Na8Eu2(Ge2S6)2 has a band gap of 2.15 eV. How wide is the band gap in Pb0.97Ge0.03Se? It's 0.25 eV. What is the band gap of YGe? It has none, as it is a metal. Ge2Y is a metallic conductor, and has no band gap. Another example is K2Hg3Ge2S8, with a band gap of approximately 2.7 eV. The accepted value for the band gap of EuCdGeSe4 is 2.25 eV.